| Compound | Forbidden gap (eV) |
|---|---|
| CF0.5 | 2.2 |
| Cs2AgF4 | 2.2 |
| LaS0.108Se0.892F | 2.23 |
| lithium lutetium fluoride (LiLuF4) | 11.0 |
| SrFBiS2 | 1.07 |
| Bi7O5F11 | 4.05 |